| Material | Eg (eV) |
|---|---|
| bismuth thioiodide (BiSI) | 1.63 |
| Bi2Ga4O9 | 2.75 |